Laboratory data

- CrCl3 (R-3, 6-layer polytype, film, 1 layer, 3.5 K): Magnetic anisotropy field of a single ferromagnetic CrCl3 layer: the approximate field needed to turn the moments from the easy in-plane direction to the layer normal: value (measured) 0.5 T
- Fe3Sn (P63/mmc, powder, 295 K): Room-temperature magnetic hyperfine field at Fe in the hexagonal phase with nominally 10% of Sn replaced by Si; unchanged, within 0.5 T, from 25.2 T in undoped Fe3Sn: value (measured) 25.2 T
- Gd (P63/mmc, film, 50 nm, 4 K): In-plane saturation magnetization 4*pi*Ms at 4 K and 50 kOe of a 50 nm polycrystalline hcp Gd film between Ta layers, the highest among the growth conditions tried (bulk single crystal: 2.66 T): value (measured) 2.61 T